C3H4O2 (P1, 293 K) by measurement -> unit cell 9.21 Å³ per atom
Rb5Ti6AgSe27 (P31c, 153 K) by measurement -> unit cell a = 13.266 Å, c = 13.908 Å, 27.17 Å³ per atom
CeSnAu (P63mc) by measurement -> unit cell a = 4.727 Å, c = 7.716 Å, 24.89 Å³ per atom
CdP2 (Pna21) by measurement -> unit cell a = 9.9 Å, b = 5.408 Å, c = 5.171 Å, 23.07 Å³ per atom